Laboratory data

[lab-measured] C3H4ONS (P21/c, 298 K): unit cell = 10.59 Å³ per atom
[lab-measured] SmMn2Ge0.8Si1.2 (I4/mmm): unit cell = a = 3.999 Å, c = 10.647 Å
[lab-measured] C11H16N2O6Zn (P1, 296 K): unit cell = 9.00 Å³ per atom
[lab-measured] LuInRh (Pnma): unit cell = a = 6.903 Å, b = 4.131 Å, c = 8.482 Å, 20.16 Å³ per atom
[lab-measured] LaTaO4 (Cmc21): unit cell = a = 3.935 Å, b = 14.757 Å, c = 5.633 Å, 13.63 Å³ per atom
[lab-measured] LiTiO2 (Fm-3m): unit cell = a = 4.14 Å
[lab-measured] NaCu3Ru4O12 (Im-3, powder, 295 K): unit cell = a = 7.386 Å
[lab-measured] BaTb2Te4 (Pnma, 153 K): unit cell = a = 13.661 Å, b = 4.461 Å, c = 16.182 Å
[lab-measured] Ba2Zn0.94O1.94Cu2Se2 (I4/mmm, 298 K): unit cell = a = 4.206 Å, c = 19.021 Å
[lab-measured] NaCl (Fm-3m, 293 K): unit cell = a = 5.604 Å, 21.99 Å³ per atom
[lab-measured] Sr0.6Na0.4Bi3 (Pm-3m, doped, AuCu3 structure, 300 K): unit cell = a = 4.989 Å
[lab-measured] Yb2Te2S2O13 (P-1, 298 K): unit cell = 14.51 Å³ per atom
[lab-measured] CoC5O3N5H5 (P-1, 150 K): unit cell = 10.08 Å³ per atom
[lab-measured] Zn0.4Cu0.6CrFeO4 (Fd-3m): unit cell = a = 8.381 Å
[lab-measured] Re2S2O13 (Pba2, 153 K): unit cell = a = 8.426 Å, b = 9.649 Å, c = 5.907 Å, 14.13 Å³ per atom
[lab-measured] C10H4NS2 (P21/c, 173 K): unit cell = 11.75 Å³ per atom
[lab-measured] Ta3Bi7O18 (P1, 293 K): unit cell = 14.47 Å³ per atom
[lab-measured] Yb2Ti2O7 (Fd-3m, powder, cubic pyrochlore, 15 K): unit cell = a = 10.003 Å
[lab-measured] Y0.744Nd0.003Sm0.008Gd0.039Tb0.010Dy0.071Ho0.036Er0.015Tm0.005Yb0.033Lu0.016Pb0.002Th0.015U0.003P0.861As0.102Si0.012O4 (I41/amd): unit cell = a = 6.901 Å, c = 6.045 Å
[lab-measured] C4H10I3NZr (P-1, 223 K): unit cell = 15.13 Å³ per atom
[lab-measured] EuAuBi (P63mc): unit cell = a = 4.799 Å, c = 8.295 Å
[lab-measured] MgCO3 (R-3c): unit cell = a = 4.635 Å, c = 15.023 Å, 9.32 Å³ per atom
[lab-measured] K2MnF6 (Fm-3m, powder): unit cell = a = 8.22 Å
[lab-measured] C13H10N4O5 (C2, 120 K): unit cell = 9.89 Å³ per atom